Band gap
- UPdSn: 0 eV
- Pd₅P₂: 0 eV
- PdSb: 0 eV
- UPd₂Sn: 0 eV
- AsPd₂: 0 eV
- PdSSe: 0.65 eV
- BiPdSe: 0 eV
- P₃Pd₇: 0 eV
- GdPdBi: 0.08 eV
- Y₃Pd: 0 eV